Experimental results

formula & method & value [A] \\
\hline
NiSi (Pmmn, polycrystal, 295 K): Lattice constant b (the shortest axis) of Pmmn NiSi under 9.8 GPa of hydrostatic pressure at room temperature, down from 3.021 A at zero pressure & experiment & 2.924 \\
YGaO3 (P63cm, 100 K): In-plane (Ga,Mn)-O3 bond length, averaged over Ga and Mn, with half of the Ga replaced by Mn (YGa0.5Mn0.5O3) at 100 K; the Ga-O3 bond quoted for pure YGaO3 at 293 K is 2.0563 A & experiment & 2.062 \\
In3S4 (Fd-3m, powder): Mean octahedral (Fe,In)-S bond length in the spinel FeIn2S4 (one In in three replaced by Fe, on the octahedral sites only); 2.5% shorter than the 2.63 Å of Fe-free In2.67S4 & experiment & 2.564 \\
VSe2 (P-3m1, powder, 295 K): Lattice constant c of 1T-VSe2 compressed to 12.2 GPa at room temperature, down from 6.101 A at 0.2 GPa & experiment & 5.6284 \\
RuO2 (P42/mnm, powder): Mean Mn-O bond length (six neighbours) around Mn on the Ru site of rutile RuO2 with 53% of the Ru replaced by Mn; Ru-O in undoped RuO2 is 1.971 A in the same work & experiment & 1.8959 \\
Ta (P42/mnm): lattice constant c of tetragonal beta-Ta (P-421m) at room temperature & experiment & 5.3064 \\
NaFeF3 (Cmcm, along b): Lattice constant b (the layer-stacking axis) of post-perovskite (Cmcm) NaFeF3 under a hydrostatic pressure of 12.0 GPa, measured on decompression; it is shorter than the 10.2087 A quoted for ambient pressure & experiment & 9.453 \\
ZnCu2SnSe4 (I-42m, film): Increase in lattice constant a (after minus before) when Li is inserted electrochemically into a Cu-poor Cu2ZnSnSe4 film with about 5% S on the Se sites. The dose was 5 microamperes for 10,000 s over 0.9 cm2 of a 1.5 micrometre film; four times this dose gives Li/(Li+Cu) of about 4%. Li is thought to fill Cu sites, not Sn sites & experiment & 0.0021 \\